LaBiSSeO is a semiconductor. Its band gap is 0.5 eV.

CuGaSnSe4 has a band gap of 1.42 eV.

EuCdGeSe4's band gap is about 2.25 eV.

In2Mo15Se19 is a metal (E_g = 0 eV).

The band gap of WSe2 (1.2 eV) is narrower than that of Hg3Se2Cl2 (3.2 eV).

How wide is the band gap in Pb0.91Ge0.09Se? It's 0.28 eV.

Consider Bi2TeSe2, which has a band gap of 0.25 eV.

InSe (E_g = 1.25 eV) is a semiconductor.

Sr2GeSe4 exhibits a band gap of approximately 2.0 eV.